Band gap
- Nb3Be2: 0 eV
- Cd0.99Be0.01Te: 1.53 eV